Experimental results

La2CuO4 (Cmce, by inelastic neutron scattering, on a single crystal) | experimental | magnon speed 129 km/s